For Pa, the energy gap is zero. GaPO4 possesses an energy gap of around 7.1 eV. GeP is a semiconductor with an energy gap of about 0.9 eV. Take the energy gap of RuP4 to be 0.38 eV.